Reported measurements

In the laboratory, MnSnTeO6 (P321, powder, chiral trigonal, MnSb2O6 type, for Mn, 3 K) shows an ordered moment of 5.1 μB. According to lab measurements, AgCrS2 (R3m, powder, for Cr, 1.5 K) has an ordered moment of 2.7 μB. In the laboratory, Cr0.864Fe0.136 (Im-3m, for Cr, 4.2 K) shows an ordered moment of 0.28 μB. According to lab measurements, TbCo3B2 (P6/mmm, for Tb) has an ordered moment of 5.4 μB. In the laboratory, Na2IrO3 (C2/m, for Ir) shows an ordered moment of 0.22 μB. In the laboratory, Fe3S4 (Fd-3m, powder, for Fe, 10 K) shows an ordered moment of 3.2 μB. According to lab measurements, MnGe (P213, in a model of a helix of constant moment, at 1.8 K, by neutron diffraction, on a powder, for Mn) has an ordered moment of 1.8 μB. In the laboratory, CaV2O4 (P21/c, powder, antiferromagnetic low-temperature phase, for V) shows an ordered moment of 1.1 μB. According to lab measurements, FeHO2 (Pnma, at 15 K, by neutron diffraction, on a powder, for Fe) has an ordered moment of 4.5 μB. In the laboratory, Fe4N (Pm-3m, film, cubic antiperovskite, for Fe, 300 K) shows an ordered moment of 2.4 μB. In the laboratory, Fe3Se4 (C2/m, powder, monoclinic Cr3S4 type, for Fe, 4.2 K) shows an ordered moment of 2.9 μB. According to lab measurements, CuWO4 (P-1, for Cu) has an ordered moment of 0.67 μB.